The band gap of LaOCuS (3.1 eV) is narrower than that of KTa0.5Nb0.5O3 (3.6 eV). Ba3GeO is a semiconductor. Its band gap is about 0.58 eV. AgIn(WO4)2 possesses a band gap of around 3.12 eV. C24H66N6O3Bi3I17 is characterized by a band gap of 1.59 eV. Ba2Mg(BO2)6 exhibits a band gap of 6.97 eV.